| Crystal | Eg (eV) |
|---|---|
| Cd0.95Mn0.05Te | 1.66 |
| MnCd4Te5 | 1.72 |